| Material | Band-gap energy (eV) |
|---|---|
| CuWO₄ | 2.3 |
| Tb₂O₃ | 3.8 |
| LiIO₃ | 4.37 |
| VMoO₅ | 1.6 |